Values from experiment

Measurements on CeSiRu (P4/nmm) yield a Sommerfeld coefficient of 220 mJ/(mol K²).
By experiment, one obtains for ScOs2 (P63/mmc, from the heat capacity, on a polycrystal) a Sommerfeld coefficient of 13 mJ/(mol K²).